What is the gap of HfNi₂Sn? It has none, as it is a metal. Eg(Sn0.97Ni0.03O2) = 3.76 eV. NiAl₃ is a metal, with no gap. What is the gap of BaY₂NiO₅? It is approximately 2.3 eV. NiAs has no gap: it is a metal. For HoNiSb, Eg = 0.15 eV.